Experimental results

- SmBi2BrO4 (P4/mmm): unit cell (lab-measured) a = 3.908 Å, c = 9.194 Å, 17.56 Å³ per atom
- Co1.1Mn1.9Ga (F-43m): unit cell (lab-measured) a = 5.853 Å
- C10H8F3NO (P-1, 273 K): unit cell (lab-measured) 10.44 Å³ per atom
- SnS0.06Se0.94 (Pnma): unit cell (lab-measured) a = 11.499 Å, b = 4.154 Å, c = 4.44 Å
- GeBi2Te4 (R-3m, 295 K): unit cell (lab-measured) a = 4.322 Å, c = 41.127 Å
- C6H7NCl2 (P21/c, 133 K): unit cell (lab-measured) 11.51 Å³ per atom
- Cs6MnS4 (P63mc): unit cell (lab-measured) a = 10.567 Å, c = 8.312 Å
- AgHgAs0.92Sb0.08S3 (Cc): unit cell (lab-measured) a = 6.667 Å, b = 11.333 Å, c = 7.757 Å
- Na2Al2As3 (P21/c): unit cell (lab-measured) 22.70 Å³ per atom
- K2AlF5 (P4/mmm, powder, Cs2MnF5 structure type, tetragonal): unit cell (lab-measured) a = 5.97 Å, c = 3.7 Å
- DyFe6Sn6 (Cmmm): unit cell (lab-measured) a = 5.363 Å, b = 46.56 Å, c = 8.873 Å, 17.04 Å³ per atom
- CaGa2 (P63/mmc, powder): unit cell (lab-measured) a = 4.471 Å, c = 7.392 Å
- Rb4Mo21S25 (R-3c): unit cell (lab-measured) a = 9.335 Å, c = 83.64 Å, 21.04 Å³ per atom
- ZrCuSn (Pnma): unit cell (lab-measured) b = 4.368 Å, c = 7.679 Å
- GdScSi (I4/mmm, powder): unit cell (lab-measured) a = 4.234 Å, c = 15.443 Å
- Ni8Bi8SI (P4, 293 K): unit cell (lab-measured) a = 9.774 Å, c = 4.197 Å, 22.27 Å³ per atom
- Mn2Sb2O7 (Fd-3m, powder): unit cell (lab-measured) a = 10.12 Å
- SbF3 (Ama2): unit cell (lab-measured) a = 7.26 Å, b = 7.46 Å, c = 4.95 Å, 16.76 Å³ per atom
- Ta7Fe3B8 (P6/mmm, powder, hexagonal Nb7Fe3B8 type): unit cell (lab-measured) a = 8.279 Å, c = 3.293 Å
- La2SeOF2 (R-3m): unit cell (lab-measured) a = 4.181 Å, c = 44.782 Å
- HgBr (I4/mmm): unit cell (lab-measured) a = 4.66 Å
- H4PbC3BrN3O3 (Pna21, 298 K): unit cell (lab-measured) a = 8.48 Å, b = 15.706 Å, c = 5.75 Å, 12.76 Å³ per atom
- Mn5Si0.5P0.5B2 (I4/mcm, 295 K): unit cell (lab-measured) a = 5.572 Å, c = 10.456 Å
- H14C4SN4O4 (P-1, 150 K): unit cell (lab-measured) 9.03 Å³ per atom
- Ni0.7Pd0.2Bi (P63/mmc, kagome-NiAs, 2x2x1 superstructure): unit cell (lab-measured) a = 8.17 Å, c = 5.42 Å
- HoRuSi (Pnma, powder, orthorhombic Co2Si type, 300 K): unit cell (lab-measured) a = 6.915 Å, b = 4.255 Å, c = 7.119 Å
- SrAu1.4Sn2.6 (I4/mmm): unit cell (lab-measured) a = 4.645 Å, c = 11.403 Å
- C31H21NO2S (P-1, 150 K): unit cell (lab-measured) 13.26 Å³ per atom
- Cs2NaMo3O12F3 (P21/c, 295 K): unit cell (lab-measured) 18.31 Å³ per atom
- BaSe2 (C2/c, powder): unit cell (lab-measured) a = 9.82 Å, b = 4.929 Å, c = 9.335 Å
- KHoS2 (R-3m, 303 K): unit cell (lab-measured) a = 4.01 Å, c = 21.878 Å, 25.39 Å³ per atom
- BaHfS3 (Pnma): unit cell (lab-measured) a = 7 Å, b = 9.92 Å, c = 6.99 Å